Band gap
- Na₂GeSe₃: 2.6 eV
- Rb₄GeP₄Se₁₂: 2.0 eV
- BaCdGeS₄: 2.58 eV
- Ge₂Y: 0 eV